Take the forbidden gap of Cu3TaSe4 to be around 2.35 eV. CuGaS1.5Se0.5 is characterized by a forbidden gap of about 2.29 eV. BaHgSnSe4 (Eg = 1.98 eV) is a semiconductor. For Cu2.10Zn1.02Ge0.77Si0.20Se4, the forbidden gap is 1.41 eV. Li2Cd3(SeO3)4 possesses a forbidden gap of 4.88 eV. The forbidden gap of Na0.35K0.65AsSe2 is around 2.01 eV. For ZnGa2Se4, the forbidden gap is approximately 2.2 eV. SrZnSnSe4 is a semiconductor whose forbidden gap is approximately 2.14 eV. Cs2Ga2Se5 is a semiconductor with a forbidden gap of about 2.08 eV. Mo6Se8 is a metallic conductor, and has no forbidden gap.